Laboratory data

Experiment gives CoSb3 (Im-3, nanostructure) a unit cell of a = 9.04 Å.
Experiments find that CuH4C3N2O (Pbca, 298 K) has a unit cell of a = 6.73 Å, b = 6.84 Å, c = 18.71 Å, 9.8 Å³ per atom.